Table 6. Energy gap of some solids
Material	$E_g$ (eV)
Mo3Tc	0
tellurium (Te)	0.33
lithium gallium ditelluride (LiGaTe2)	2.31
PbSe0.5Te0.5	0.3